The forbidden gap is 3.35 eV for Cs₂KBiCl₆, 2.1 eV for C₄H₁₉Cs₁₉Hg₇N₄Se₁₉, 1.31 eV for Cs₂Au₂I₆ and 1.75 eV for Cs1.96K0.04AgBiBr6.